ZrB2 (P6/mmm, polycrystal): Approximate V fraction x in arc-melted Zr1-xVxB2 up to which the lattice contracts (c falls, a stays nearly constant), taken as the solubility limit of V | experimental | value 0.05 fraction of Zr sites